Cu2SrSiS4 has a band gap of 3.04 eV. With a band gap of around 1.05 eV, PbSnS3 is a semiconductor. Mn0.5Cd0.5S's band gap is 2.24 eV. What is the band gap of PdS? It is 1.6 eV. What is the band gap of Mo6S6Br2? It has none, as it is a metal. La4Ge3S6O6 is characterized by a band gap of 3.67 eV.